Values from experiment

compound & method & optical gap [eV] \\
\hline
CsBe2BO3F2 (R32, UV absorption edge) & experiment & 8.23 \\
Al0.35In0.65N (P63mc, wurtzite, optical transmittance, 300 K) & experiment & 2.1 \\
SnS1.2Se0.8 (P-3m1, piezoreflectance, 300 K) & experiment & 1.71 \\
P (Cmce, few layer, 2 layers, black phosphorus, 2 layers, photoluminescence, 300 K) & experiment & 1.09 \\
Sr3.96Eu0.04Al14O25 (Pmma, host absorption edge in synchrotron VUV excitation spectrum, 4 K) & experiment & 6.3 \\
Mo0.1W0.9S2 (P63/mmc, 1 layer, reflectance contrast at room temperature) & experiment & 1.94 \\
Cd0.99Sn0.01O (Fm-3m, doped, rocksalt, UV-visible absorption, 300 K) & experiment & 2.77 \\
P (Cmce, nanostructure, 2 layers, polarised reflectance, 77 K) & experiment & 1.15 \\
BaLiF3 (Pm-3m, VUV absorption edge) & experiment & 10.08 \\
Sr2.98Ce0.01Na0.01B2O6 (R-3c, synchrotron VUV photoluminescence excitation, 11 K) & experiment & 7.15 \\
Bi2S2O (P4/nmm, from a Tauc plot that assumes a direct transition, at an unstated temperature, by diffuse reflectance, on a powder) & experiment & 0.99 \\
BaSiN2 (Cmce, roughly, at an unstated temperature) & experiment & 4.1 \\